How wide is the band gap in ZnSb2O6? It's 3.38 eV. Cs3Sb2I9 has a 2.04 eV band gap.